Laboratory data

Researchers measured La(NiP)2 (I4/mmm, powder) and found that its unit cell is a = 4.01 Å, c = 9.65 Å.

Researchers measured PrMnSi2 (Cmcm, powder) and found that its unit cell is a = 4.09 Å, b = 17.55 Å, c = 4.03 Å.

Researchers measured C16H8Br8GaS4Se8 (C2/c, 293 K) and found that its unit cell is 19.0 Å³ per atom.

Researchers measured PbTe (Fm-3m, rocksalt, 200 K) and found that its unit cell is a = 6.45 Å.

When H12C5N2F4 (P21/c, 100 K) is measured, the unit cell is 9.4 Å³ per atom.

When UAu2Si2 (I4/mmm, powder, 293 K) is measured, the unit cell is a = 4.22 Å, c = 10.29 Å.

Researchers measured SiO2 (C2/c, powder, moganite, monoclinic I2/a, 100 K) and found that its unit cell is a = 8.71 Å, b = 4.86 Å, c = 10.71 Å.

When LiCo0.983Ca0.017O2 (R-3m) is measured, the unit cell is a = 2.82 Å, c = 14.06 Å.